SBT (SrBi2Ta2O9) has a forbidden gap of approximately 4.0 eV. Consider Sr3.00N0.92O0.060Sb1.00, which has a forbidden gap of 1.15 eV. For Sr2CdTeO6, the forbidden gap is 3.8 eV. Na2SrSnS4 is a wide-gap material whose forbidden gap is around 3.12 eV. Monostrontium ruthenate is a metallic conductor, and has no forbidden gap. Take the forbidden gap of Sr2Ni0.2Zn0.8TeO6 to be 4.05 eV.